[measured] TiPd (Pmma): Martensite start temperature (cubic B2 to orthorhombic B19, on cooling) of TiPd with 10% of the Ti replaced by Zr (5 at% Zr), lowered from 527 degC in undoped TiPd: value = 467 degC
[measured] AgSbS2 (C2/c, powder): Cation-ordering transition temperature (Ag/Sb-ordered monoclinic alpha to disordered cubic beta), DTA onset on heating, of Cd-free AgSbS2, the reference for the Cd-substituted samples (+/-5 degC): value = 367 degC
[measured] BaTiO3 (Amm2, powder): Temperature of the ferroelectric orthorhombic (Amm2) to ferroelectric tetragonal transition with 30% of Ba replaced by Sr; lower than the 12 degC of undoped BaTiO3 in the same study: value = -51 degC
[measured] CsCl (Fm-3m): Temperature of the transition between the CsCl-type (Pm-3m) and rock-salt (Fm-3m) phases in CsCl with 14 mol% RbCl, lowered from 470 °C in pure CsCl; the highest of four disagreeing reports (260-425 °C) on a transition with large hysteresis: value = 425 degC
[measured] BaTiO3 (Amm2, powder): Temperature of the ferroelectric rhombohedral to ferroelectric orthorhombic (Amm2) transition with 45% of Ba replaced by Sr; lower than the -80 degC of undoped BaTiO3 in the same study: value = -110 degC
[measured] Mg2GeO4 (Fd-3m): Highest temperature at which the (Mg1-xZnx)2GeO4 spinel solid solution is stable, reached when a fraction x = 0.25 of the Mg is replaced by Zn, from hydrothermal phase-equilibrium runs: value = 880 degC
[measured] BaTiO3 (Pm-3m, polycrystal): Ferroelectric ordering temperature (diffuse transition from cubic paraelectric to rhombohedral, permittivity maximum on cooling) of BaTiO3 with 20% of the Ti replaced by Sn: value = -36 degC
[measured] TaRu (P4/mmm, polycrystal): Approximate temperature of the martensitic transition in equiatomic TaRu between the tetragonal phase (stable below) and the cubic CsCl-type phase (stable above): value = 1120 degC
[measured] VO2 (P42/mnm, nanostructure): Temperature of the structural (metal-insulator) transition between rutile VO2, stable above it, and the V-V dimerised monoclinic M1 phase, with 9.8% of the V replaced by Zr (68.6 degC undoped): value = 64.3 degC
[measured] ZnGeAs2 (I-42d): Top of the miscibility gap of Zn1-xCdxGeAs2 (Cd replacing Zn in ZnGeAs2): above this temperature solid solutions exist at every x, and below it the alloy unmixes into Zn-rich and Cd-rich phases: value = 440 degC
[measured] LiAlO2 (P41212): Thermal stability of the hole bound at a Li vacancy in gamma-LiAlO2 (neutral Li vacancy, with the hole on one adjacent O ion): the hole is released on heating near 105 degC, where its EPR signal decays together with the main thermoluminescence peak, at a heating rate of about 1 degC/s. A higher temperature would mean a more deeply bound hole: value = 105 degC
[measured] Sr2Fe2O5 (Ima2): Approximate Néel temperature of brownmillerite Sr2Fe2O5, below which the Fe spins have G-type antiferromagnetic order (every nearest Fe neighbour antiparallel, within and between planes): value = 400 degC
[measured] Sr2TaInO6 (C2/m): Temperature at which Sr2InTaO6 changes on heating from the monoclinic I2/m (C2/m, No. 12) phase to the tetragonal I4/m (No. 87) phase, an octahedral-tilt transition; I4/m is the stable phase above it: value = 705 degC
[measured] ZnNi (Pm-3m): Eutectoid temperature on the Zn-rich side, below which CsCl-type beta NiZn (53.3 at.% Zn) changes to tetragonal P4/mmm NiZn (51.8 at.% Zn) plus some gamma phase; the CsCl type is the high-temperature form: value = 650 degC
[measured] CuPt (R-3m): Order-disorder temperature of stoichiometric CuPt: L1_1 chemical order (alternating Cu and Pt (111) planes) below it, disordered fcc solid solution above it: value = 815 degC
[measured] ZnSe (F-43m): Temperature of the solid-solid transition between wurtzite ZnSe (stable above) and zinc blende ZnSe (stable below), passed when a melt-grown crystal cools: value = 1425 degC
[measured] TiPt (Pmma): Martensite start temperature Ms (cubic B2 to orthorhombic B19, on cooling) of TiPt with 10% of the Ti replaced by Zr (Ti45Zr5Pt50); Zr lowers it from 1025 degC in undoped TiPt: value = 897 degC
[measured] GeTe (R3m, powder): Temperature (±10 °C) of the polar rhombohedral to cubic rock-salt transition with 25% of Ge replaced by Sn, down from about 400 °C in undoped GeTe: value = 230 degC
[measured] MnPd (P4/mmm, powder): Néel temperature (antiferromagnetic order) of Mn-rich Mn1.03Pd0.97, whose excess Mn is taken to occupy about 3% of the Pd sites as antisites; lower than the 540 ± 10 °C of stoichiometric MnPd in the same study: value = 490 degC
[measured] TiPd (Pmma): Martensite start temperature (cubic B2 to orthorhombic B19, on cooling) with 2 at.% Co in place of Pd (Ti50Pd48Co2), down from 527 degC in undoped TiPd: value = 478 degC
[measured] LiAlO2 (P41212, powder): Temperature at which layered alpha-LiAlO2 (R-3m) begins to convert slowly to gamma-LiAlO2 (P41212) on heating at ambient pressure in 24 h stages (single-phase gamma only after 1000 degC); a kinetic onset, not an equilibrium temperature: value = 900 degC
[measured] BaTiO3 (Pm-3m, polycrystal): Ferroelectric ordering temperature (cubic paraelectric to rhombohedral, permittivity maximum on cooling) of BaTiO3 with 11% of the Ti replaced by Sn: value = 42 degC
[measured] BaTiO3 (Pm-3m, film): Ferroelectric Curie temperature (permittivity maximum) of a (001) BaTiO3/BaZrO3 superlattice with equal layers, 6.67 nm BaTiO3 and 6.65 nm BaZrO3 (period 13.32 nm, about 16 cells of each); the temperature itself, not a shift, and far above that of bulk or thin-film BaTiO3: value = 393 degC
[measured] SnTe (Fm-3m, powder): Ordering temperature of the polar rhombohedral (R3m) distortion, above which the crystal is cubic rock salt, when half of the Sn in SnTe is replaced by Ge (uncertainty 10 degC); raised from about 100 K in pure SnTe: value = 130 degC
[measured] BeF2 (P3121): Temperature of the inversion of quartz-form BeF2 from low quartz (P3121, stable below) to high quartz (P6222, stable above): value = 220 degC
[measured] TiPd (Pmma): Austenite finish temperature (orthorhombic B19 to cubic B2, on heating) with 5 at.% Nb in place of Ti (Ti45Pd50Nb5), down from 587 degC in undoped TiPd: value = 508 degC
[measured] Y (P63/mmc): Temperature of the hcp to bcc transition of yttrium at ambient pressure; hcp is stable below it and bcc above it, up to melting (±8 °C): value = 1485 degC
[measured] TiPt (Pmma): Austenite start temperature (orthorhombic B19 to cubic B2, on heating) of TiPt with 10% of the Pt replaced by Co (Ti50Pt45Co5), lower than in undoped TiPt (about 1000 to 1050 degC): value = 957 degC
[measured] TlI (Cmcm): Approximate temperature at which TlI transforms from the layered orthorhombic (Cmcm) structure to the cubic CsCl type at ambient pressure; the CsCl type is the high-temperature phase: value = 160 degC
[measured] YTaO4 (C2/c, powder): Temperature of the ferroelastic monoclinic (fergusonite) to tetragonal (scheelite) transition of YTaO4 with Zr on 20% of the cation sites, replacing Y and Ta equally; it falls linearly with Zr content from 1426 degC in undoped YTaO4: value = 821 degC
[measured] LaNbO4 (C2/c, polycrystal): Temperature of the ferroelastic transition from monoclinic fergusonite (below) to tetragonal scheelite (above) in LaNbO4 with 5% of Nb replaced by Sb; about 500 °C without Sb: value = 404 degC
[measured] TiPd (Pm-3m): Austenite finish temperature Af of equiatomic TiPd: on heating, the reversion of orthorhombic B19 (Pmma) martensite to the cubic CsCl-type (B2) phase is complete: value = 550 degC